{"formula": "SiO2 (P3121, polycrystal): Thermal expansion of SiO2 in the rutile structure (stishovite) instead of quartz: constant term a0 of the zero-pressure volume expansion coefficient a0 + a1*T, with a1 = 10.9e-9 /K^2, so about 1.7e-5 /K at 300 K, fitted to P-V-T data up to 10 GPa and 1273 K (the phase's own value, not a difference from quartz; positive means expansion on heating)", "source": "experimental", "value [1e-5 1/K]": 1.4}
{"formula": "ZrO2 (P42/nmc, polycrystal, 2584 to 2983 K): Mean linear thermal expansion coefficient of pure ZrO2 in the cubic fluorite phase (the phase that tetragonal P42/nmc turns into on heating), from 2311 to 2710 °C; positive means expansion on heating; uncertainty ±0.3e-5 1/K. This is the cubic phase's own value, not a difference between phases", "source": "experimental", "value [1e-5 1/K]": 1.2}
{"formula": "MgO (Fm-3m, polycrystal): Thermal expansion coefficient (±0.3) of rock-salt MgO with 17% of the Mg replaced by Zn, measured under 4.4 GPa at high temperature (above the solid solution's formation, at most 1500 K). Positive means expansion on heating. The source calls it linear, but its size is that of a volume coefficient, as is the 4.07e-5 1/K it quotes for pure MgO", "source": "experimental", "value [1e-5 1/K]": 4.9}
{"formula": "Ca (Fm-3m, polycrystal, 800 K): Volume thermal expansion coefficient of bcc (beta) calcium, the phase that replaces fcc Ca above about 716 K, at 800 K and ambient pressure (the value for the bcc phase itself, not a difference from fcc; three times the linear coefficient)", "source": "experimental", "value [1e-5 1/K]": 7.8}
{"formula": "MgO (Fm-3m, polycrystal): Thermal expansion coefficient (±1.3) of rock-salt MgO with 32% of the Mg replaced by Zn, measured under 4.4 GPa at high temperature (above the solid solution's formation, at most 1500 K). Positive means expansion on heating. The source calls it linear, but its size is that of a volume coefficient, as is the 4.07e-5 1/K it quotes for pure MgO", "source": "experimental", "value [1e-5 1/K]": 4.6}
{"formula": "ZnO (P63mc, polycrystal, 300 to 1273 K): Volume thermal expansion coefficient after the change from wurtzite to rocksalt: the rocksalt phase's own zero-pressure value, taken as constant over 300-1273 K in an equation-of-state fit", "source": "experimental", "value [1e-5 1/K]": 5.2}